Table 7. Gap of some solids
Material	$E_g$ (eV)
YVO3	1.7
YRh4B4	0
Ba2YInSe5	2.31
YHg3	0
Y4O4Se2.83	1.28
Bi0.5Y0.5VO4	2.7